Table 3. Energy gap of some solids
Material	$E_g$ (eV)
EuErCuSe3	1.79
EuZn2Sb2	0.45
EuCo2Si2	0
C20H6F12N2S2	2.91
BaF2	10.59
InF3	8.2
KCdCO3F	5.11
BaSF	2.7
Cd2NF	2.48
Cs2AgF4	2.2